In2Mo6Te6 is a metal (E_g = 0 eV). What is the energy gap of indium monoselenide? It is 1.25 eV. What is the energy gap of La3InO? It has none, as it is a metal. Another example is GaInO3, with an energy gap of 3.3 eV. Na3In2P3 has a 1.27 eV energy gap. For Ce3PtIn11, the energy gap is zero.